What is the bandgap of NbRu3? It has none, as it is a metal.

The accepted value for the bandgap of RuS1.90 is approximately 1.25 eV.

CeORuP is a metal, with no bandgap.

What is the bandgap of YRuO3? It is approximately 0.07 eV.

The bandgap of LaRuSi3 is 0 eV, as it is metallic.

Ru2Ge3 (high-temperature) has a bandgap of around 0.34 eV.